formula, source, longitudinal speed of sound [km/s]
"Li (Im-3m, polycrystal, 295 K)", lab-measured, 5.27
Ba (Im-3m), lab-measured, 2.16